Sr₂V₂Se₃O₁₃ has a wider energy gap (2.96 eV) than SrPd₃O₄ (0.22 eV).

The energy gap in Sr₃V₂O₈ amounts to 3.75 eV.

SrPd₂Bi₂ is a metal, with no energy gap.

Take the energy gap of Sr0.25Pb1.75GeSe4 to be approximately 1.45 eV.

Sr₂ZnO₂Cl₂ ($E_g$ = 3.66 eV) is a wide-gap material.

Sr has an energy gap of 0 eV. It is a metal.

The energy gap in Ti0.99Sn0.01O2 amounts to around 3.32 eV.

Another example is K₂Ag₂Sn₂S₆, with an energy gap of 2.43 eV.

Cs₂SnCl₆ exhibits an energy gap of 3.9 eV.